For Ni2P, the bandgap is zero. CeNiSi2 has a bandgap of 0 eV. It is a metal. MgTi(NiSb)2 is a narrow-gap material whose bandgap is around 0.22 eV. CeAl4Ni is a metallic conductor, and has no bandgap. Ni3Sn has no bandgap: it is a metal. CeNi9Si4 is a metal, with no bandgap.